Band gap
- AgGa0.5In0.5Se2: 1.4 eV
- RuGa2: 0.42 eV
- GaP0.5As0.5: 2.03 eV
- TiGa3: 0 eV
- Ga1.8In0.2O3: 4.36 eV
- Ga2S3: 2.84 eV